What is the bandgap of MnC2(SN)2? It is 4.2 eV. DyMn2O5 is a semiconductor with a bandgap of 1.78 eV. Mn3Ge is a metallic conductor, and has no bandgap. The accepted value for the bandgap of CaMnGe2O6 is 3.44 eV.